Task: give the experimental result for AlSb (F-43m, 8.9e+14 carriers per cm³, Hall, 295 K).
Answer: hole mobility 450 cm²/(V s)

Task: give the experimental result for ZnTe (F-43m, Hall, 300 K).
Answer: hole mobility 75 cm²/(V s)

Q: What hole mobility has been measured for Yb(MgBi)2 (P-3m1, 4.6e+19 carriers per cm³, in the basal plane, Hall, 295 K)?
A: 175 cm²/(V s).

Q: What hole mobility has been measured for SnBi4Te7 (P-3m1, polycrystal, 97% dense, 1.6e+20 carriers per cm³, Hall, 295 K)?
A: 13 cm²/(V s).

Q: What hole mobility has been measured for Ge0.984Cr0.016Te (R3m, 2.4e+20 carriers per cm³, Hall, 295 K)?
A: 8 cm²/(V s).

Task: give the experimental result for ZnGeAs2 (I-42d, 295 K).
Answer: hole mobility 55 cm²/(V s)

Q: What hole mobility has been measured for Bi0.6Sb1.4Te3 (R-3m, 3.5e+18 carriers per cm³, Hall, 295 K)?
A: 178 cm²/(V s).

Task: give the experimental result for BeTe (F-43m, film, 75 nm, 1e+19 carriers per cm³, Hall, 295 K).
Answer: hole mobility 34 cm²/(V s)